The band gap of La2C2I2 is 0 eV, as it is metallic.

LaPd2Si2 is a metal ($E_g$ = 0 eV).

Lanthanum copper oxytelluride (LaCuOTe) has a wider band gap (2.31 eV) than LaBiSSeO (0.5 eV).

LaZn11 is metallic, so its band gap is 0 eV.

For La3Pd5Si, the band gap is zero.